Ca2FeOsO6 is a semiconductor. Its bandgap is about 1.2 eV.

For ThOs3B2, the bandgap is zero.

IrOs3 has a bandgap of 0 eV. It is a metal.

For KOs2O6, the bandgap is zero.

OsAsS exhibits a bandgap of 1.3 eV.

For CeOs2, the bandgap is zero.

The conduction band of CeOs4P12 lies 0.3 eV above its valence band.

RbOs2O6 has no bandgap: it is a metal.

OsSbS and Os2Si3 have bandgaps of 1.2 and 2.3 eV, respectively.